Band gap
- CeCo₁₂B₆: 0 eV
- CoBi₃: 0 eV
- Co₂Ge: 0 eV
- SmCo₉Si₄: 0 eV
- Co(IO₃)₂: 3.7 eV
- CoHf₂: 0 eV